Another example is Li₄MgGe₂S₇, with a forbidden gap of approximately 4.12 eV.

UAsS has no forbidden gap: it is a metal.